The conduction band of Re6S8Br2 lies around 1.7 eV above its valence band. The conduction band of KBa2SnS4Cl lies around 2.3 eV above its valence band. Another example is Li2CdSnS4, with a bandgap of about 3.26 eV. The bandgap of Gd2SO2 is about 4.6 eV. Ag2S (monoclinic) has a bandgap of 1.0 eV. PbS3Ta has a bandgap of 0 eV. It is a metal. KCuCe2S6 is a semiconductor with a bandgap of 1.8 eV. The bandgap of Hg3S2I2 is approximately 2.25 eV. Ditin trisulfide (Sn2S3) has a bandgap of 1.1 eV. EuCu2SiS4 possesses a bandgap of 2.36 eV.